Hg3NbF6 is a metal, with no band gap. Hg5In2Te8 (Eg = 0.7 eV) is a semiconductor. Cd0.245Hg0.755Te is a narrow-gap material whose band gap is around 0.14 eV. Hg3K is metallic, so its band gap is 0 eV. What is the band gap of HgMg3? It has none, as it is a metal. For Cu2HgGeS4, Eg = 1.6 eV. Going from C4H19Cs19Hg7N4Se19 to Hg2Cl2, the band gap rises from 2.1 eV to 3.5 eV. For KHg, the band gap is zero. CaHg5 has a band gap of 0 eV. It is a metal.